formula	value (lab-measured) [1]
Cd (P63/mmc): Axial ratio c/a that hcp Cd reaches at the highest compression studied (about 174 GPa); c/a falls continuously with pressure from 1.886 at ambient pressure	1.59
Mg (P63/mmc, 295 K): Room-temperature electrical resistance of Mg at a nominal 20,000 kg/cm2 (1.96 GPa on Bridgman's 1952 scale) divided by that at one atmosphere, R/R0 (a ratio of resistances; below 1 is a fall)	0.916
RbCl (Fm-3m): Exponent c of the Simon equation P - P0 = A[(T/T0)^c - 1] fitted to the measured melting curve of rocksalt RbCl from 1 bar to about 7.8 kbar, with P0 = 1 bar, T0 = 993.45 K and A = 8122 bar; the melting point rises with hydrostatic pressure	5.02
Ti2InC (P63/mmc, powder, 211 MAX phase, hexagonal, 300 K): K'o, Birch-Murnaghan fit	4.2